compound & method & unit cell \\
\hline
Cs3Mn3V4O16 (P-1) & experiment & 16.60 Å³ per atom \\
AsH7CNO4 (P21/c, 293 K) & experiment & 8.79 Å³ per atom \\
Gd2Tl (P63/mmc) & experiment & a = 5.399 Å, c = 6.735 Å, 28.34 Å³ per atom \\
Zn0.5Cd0.5Fe2O4 (Fd-3m, powder, cubic spinel, 298 K) & experiment & a = 8.561 Å \\
SnC2S2N2 (P-1) & experiment & 19.85 Å³ per atom \\
NaAlGe (P4/nmm) & experiment & a = 4.164 Å, c = 7.427 Å, 21.46 Å³ per atom \\
Mn3Cu0.85Ge0.15N0.90 (Pm-3m, 295 K) & experiment & a = 3.903 Å \\
Na3MnPCO7 (P21/m, powder, 300 K) & experiment & a = 8.986 Å, b = 6.736 Å, c = 5.16 Å \\